Measured properties

Cd0.67Mg0.33Te (F-43m) by measurement -> unit cell a = 6.467 Å
SmCo9Si4 (I4/mcm) by measurement -> unit cell a = 7.786 Å, c = 11.505 Å, 12.45 Å³ per atom
CeAu4Cd2 (I4/mmm, powder) by measurement -> unit cell a = 7.146 Å
Nb0.52Ta0.48BO4 (I41/amd) by measurement -> unit cell a = 6.219 Å, c = 5.487 Å
La2NiO4 (Cmce) by measurement -> unit cell a = 5.442 Å, b = 12.49 Å, c = 5.536 Å, 13.44 Å³ per atom
CuS (P63/mmc, covellite) by measurement -> unit cell a = 3.796 Å, c = 16.382 Å
NbV (Im-3m) by measurement -> unit cell a = 3.18 Å
Zn2Hg2H2Se2O11 (Pbcm) by measurement -> unit cell a = 6.197 Å, b = 11.448 Å, c = 13.363 Å, 12.47 Å³ per atom
Bi2SiO5 (Cc, powder, monoclinic ferroelectric) by measurement -> unit cell a = 15.119 Å, b = 5.444 Å, c = 5.289 Å
Ag3AsS3 (C2/c) by measurement -> unit cell 21.45 Å³ per atom
CsDyZnS3 (Cmcm) by measurement -> unit cell a = 4.011 Å, b = 15.249 Å, c = 10.598 Å
Cu2MnSiS4 (Pmn21, powder, 295 K) by measurement -> unit cell a = 7.536 Å, b = 6.442 Å, c = 6.187 Å